LaGe2 is metallic, so its band gap is 0 eV. La3Se4 is a metal, with no band gap. LaRhIn5 is a metallic conductor, and has no band gap. LaMo6Se8 is a metallic conductor, and has no band gap.